By experiment, one obtains for Ba2DyNbCe0.018O6.04 (I4/m, 96% dense) a static permittivity of 38.9.
Measurements on Mg2Si (Fm-3m, 300 K) yield a static permittivity of 20.
Measurements on Ba0.8Ca0.2MoO4 (I41/a) yield a static permittivity of 9.8.
By experiment, one obtains for Ca3TaGa3(SiO7)2 (P321, along c) a static permittivity of 21.8.
Measurements on YF3 (Pnma, along a, 295 K) yield a static permittivity of 8.573.
By experiment, one obtains for CoNiO2 (Fm-3m, 298 K) a static permittivity of 12.3.
By experiment, one obtains for TbTiTaO6 (Pnma, 94% dense) a static permittivity of 36.8.
Measurements on NiO (Fm-3m) yield a static permittivity of 11.63.